Reported measurements

Researchers measured TiH14C4N2OF5 (P21/c, 293 K) and found that its unit cell is 8.26 Å³ per atom.